Consider europia, which has a bandgap of around 4.3 eV. For EuNiGe3, the bandgap is zero. Consider EuZn2Sb2, which has a bandgap of 0.45 eV. The bandgap of EuCo2P2 is 0 eV, as it is metallic. Europium(II) sulfide has a 1.65 eV bandgap. Take the bandgap of HgEuSnS4 to be 2.14 eV.